What is the forbidden gap of CaIrSi3? It has none, as it is a metal.

The forbidden gap in Ba0.928Ca0.072Si2 amounts to 1.17 eV.